Nd2Se3 has a band gap of approximately 1.6 eV.

It takes about 1.93 eV to lift an electron across the band gap of Li2HgSnSe4.

Nb3Se12I possesses a band gap of 0.2 eV.

Eg(Cu2EuGeSe4) = 1.74 eV.

For CuAuSe4, Eg = 0.52 eV.

UAsSe is a metallic conductor, and has no band gap.

Nb3Se4 is a metal, with no band gap.

For TlFeSe2, the band gap is around 0.68 eV.

The conduction band of Al0.9In1.1Se3 lies about 2.3 eV above its valence band.

CuSe2 is a metallic conductor, and has no band gap.